Cu3YTe3
Band gap: 0.72 eV

UAgCu4
Band gap: 0 eV

NbCu3Se4
Band gap: 2.14 eV

EuCuBi
Band gap: 0 eV